Lanthanum tristannide (LaSn3) is a metal, with no band gap. LaPt2 is a metallic conductor, and has no band gap.